The band gap is 0 eV for Al2Mg3, 2.7 eV for Ba2MgMoO6, 2.45 eV for CaMgZnN2, 3.18 eV for Li2Mg2Ge2S6, 3.26 eV for Zn0.95Mg0.05O, 0 eV for MgMo6S8, 4.12 eV for Li4MgGe2S7, 1.68 eV for Mg2NiH4, 8.2 eV for MgBr2 and 5.68 eV for MgGeO3.